Cs3Sb2Cl9 is characterized by a band gap of about 3.0 eV.

It takes 2.35 eV to lift an electron across the band gap of BiSbYO4Cl.

For Gd4GaSbS9, E_g = 2.41 eV.

With a band gap of approximately 0.36 eV, Bi1.1Sb0.9Te2S is a narrow-gap material.

The accepted value for the band gap of IrAsSb is approximately 0.4 eV.

The conduction band of NaSb lies 0.82 eV above its valence band.